{"formula": "LaAu3F12 (R-3c)", "source": "experimental", "unit cell": "a = 10.562 Å, c = 16.337 Å, 16.44 Å³ per atom"}
{"formula": "V2O5 (C2/c, powder)", "source": "experimental", "unit cell": "a = 11.972 Å, b = 4.702 Å, c = 5.325 Å"}
{"formula": "Si3Pt2 (P63/mmc, film)", "source": "experimental", "unit cell": "a = 3.841 Å, c = 11.924 Å"}
{"formula": "TiCu (P4/nmm)", "source": "experimental", "unit cell": "a = 3.108 Å, c = 5.887 Å, 14.22 Å³ per atom"}
{"formula": "C4H8O5N2 (P21/c, 210 K)", "source": "experimental", "unit cell": "9.16 Å³ per atom"}
{"formula": "HC3SN (P-1, 296 K)", "source": "experimental", "unit cell": "14.27 Å³ per atom"}
{"formula": "C10H14CdN8O2 (P-1, 293 K)", "source": "experimental", "unit cell": "11.07 Å³ per atom"}
{"formula": "Sb2S3 (Pnma, powder)", "source": "experimental", "unit cell": "c = 11.248 Å"}